In the laboratory, BGdNi4 (P6/mmm, of the Gd moments, from the specific heat, for Gd) shows a Curie temperature of 35 K.
In the laboratory, SSeU (Pnma, from the magnetisation's critical behaviour, on a single crystal) shows a Curie temperature of 23.2 K.
In the laboratory, TbCrO4 (I41/amd) shows a Curie temperature of 22 K.
According to lab measurements, FeGe (P213, where helical order sets in, from the heat capacity, on single crystals) has a Curie temperature of 278 K.
In the laboratory, MnFe2Si (Fm-3m, from the magnetic susceptibility, on a polycrystal) shows a Curie temperature of 220 K.
According to lab measurements, CoPt3 (Pm-3m) has a Curie temperature of 288 K.
According to lab measurements, La(CoAs)2 (I4/mmm, with 1.98 Co atoms per formula unit, from the magnetic susceptibility's derivative, on a polycrystal) has a Curie temperature of 205 K.
According to lab measurements, TbB2 (P6/mmm) has a Curie temperature of 151 K.
According to lab measurements, Y2NiMnO6 (P21/c, from the magnetisation's slope with temperature, on a polycrystal) has a Curie temperature of 81 K.
According to lab measurements, LaCrGe3 (P63/mmc, roughly, by magnetisation measurements, on a single crystal) has a Curie temperature of 86 K.
According to lab measurements, GaV4S8 (R3m, into a cycloidal phase that turns ferromagnetic near 6 K, by magnetic susceptibility and specific heat, on a single crystal) has a Curie temperature of 12.7 K.
According to lab measurements, MnP (Pnma, by magnetisation measurements, on a single crystal) has a Curie temperature of 290.5 K.
In the laboratory, YTiO3 (Pnma, by capacitive dilatometry, on a single crystal) shows a Curie temperature of 26.8 K.
In the laboratory, NpNi2 (Fd-3m, of the Np moments, for Np) shows a Curie temperature of 32 K.
In the laboratory, GdTiO3 (Pnma, on a bulk sample) shows a Curie temperature of 32 K.
In the laboratory, MnSbPd2 (Fm-3m, on a chemically ordered alloy) shows a Curie temperature of 247 K.